Values from experiment

- ZrMo2O8 (C2/c): unit cell (lab-measured) 13.00 Å³ per atom
- Er2Au5F21 (P-1): unit cell (lab-measured) 15.01 Å³ per atom
- Sr2Ru0.5Fe0.5O4 (I4/mmm): unit cell (lab-measured) a = 3.902 Å, c = 12.594 Å
- Tb11Ni4In9 (Cmmm, powder, 300 K): unit cell (lab-measured) a = 14.401 Å, b = 21.632 Å, c = 3.629 Å
- NaInTe2O6 (Pbca, 298 K): unit cell (lab-measured) a = 8.265 Å, b = 13.568 Å, c = 10.673 Å, 14.96 Å³ per atom
- Ce2PtIn8 (P4/mmm, tetragonal Ho2CoGa8 type): unit cell (lab-measured) a = 4.69 Å, c = 12.149 Å
- Cu2AsH12C4Cl5 (P21/c, 20 K): unit cell (lab-measured) 13.26 Å³ per atom
- Zn2SiO4 (Pnma, powder): unit cell (lab-measured) a = 10.29 Å, b = 6.671 Å, c = 5.069 Å
- Cd3As2 (I41/acd, 100 K): unit cell (lab-measured) a = 12.633 Å, c = 25.427 Å, 25.36 Å³ per atom
- RhO2F6 (P-1): unit cell (lab-measured) 12.90 Å³ per atom
- La2O2S (P-3m1, powder): unit cell (lab-measured) a = 4.052 Å
- Ce3Bi4Au3 (I-43d, 295 K): unit cell (lab-measured) a = 10.221 Å
- C4H5O5N3 (P-1, 170 K): unit cell (lab-measured) 9.84 Å³ per atom
- CuCrP2Se6 (C2/m, powder, 295 K): unit cell (lab-measured) a = 6.214 Å, b = 10.761 Å, c = 6.935 Å
- Co2TiO4 (Fd-3m, 297 K): unit cell (lab-measured) a = 8.444 Å
- Mg2Al4Si5O18 (Cccm): unit cell (lab-measured) a = 9.732 Å, b = 17.047 Å, c = 9.346 Å, 13.37 Å³ per atom
- NaB6H6 (P21/c, 293 K): unit cell (lab-measured) 10.06 Å³ per atom
- H2C5N4 (Pca21, 295 K): unit cell (lab-measured) a = 13.315 Å, b = 5.749 Å, c = 7.177 Å, 12.49 Å³ per atom
- Ti0.9597Y0.0403O2 (I41/amd, nanostructure): unit cell (lab-measured) a = 3.797 Å, c = 9.61 Å
- BaAl2(SiO4)2 (P6/mmm): unit cell (lab-measured) a = 5.293 Å, c = 7.79 Å
- Sr3Ti2O7 (I4/mmm, powder): unit cell (lab-measured) a = 3.899 Å, c = 20.31 Å
- AsH6NO4 (I-42d): unit cell (lab-measured) a = 7.702 Å, c = 7.715 Å, 9.53 Å³ per atom
- NaZnF3 (Pnma, 293 K): unit cell (lab-measured) a = 5.579 Å, b = 7.765 Å, c = 5.409 Å, 11.72 Å³ per atom
- NaBiO2 (C2/c): unit cell (lab-measured) 15.60 Å³ per atom